Measured properties

MgO (Fm-3m, (100) face, load 5.88 N) by measurement -> Knoop hardness 6.79 GPa
Y2O3 (Ia-3, polycrystal) by measurement -> Knoop hardness 7.06 GPa
KBr (Fm-3m, load 1.96 N) by measurement -> Knoop hardness 0.0579 GPa
Ca2.937Fe0.038Mn0.025Al2Si3O12 (Ia-3d, load 0.98 N) by measurement -> Knoop hardness 10.7 GPa